BaPt2Sb2
Band gap: 0 eV

(NH4)2PtI6
Band gap: 1.36 eV